Table 9. Energy gap of some solids
Material	Eg (eV)
lithium bismuthide (Li3Bi)	0.7
Bi2Te1.584S1.416	0.2
bismuth selenide	0.27
bismuth nickel oxide (BiNiO3)	1.1